Consider Na2MoO4, which has a bandgap of 4.57 eV. Consider CdSiO3, which has a bandgap of 5.1 eV. Consider BiOBr0.875I0.125, which has a bandgap of 2.0 eV. Going from Co2O3 to LiVO3, the bandgap rises from 1.8 eV to 3.1 eV. The bandgap of Ba2LaBiO6 (1.6 eV) is narrower than that of Y3Al5O12 (6.5 eV). The bandgap of Nb5OPt3 is 0 eV, as it is metallic. CsBe2BO3F2 is known to have a bandgap of about 8.23 eV. For GaTaO4, the bandgap is around 4.61 eV.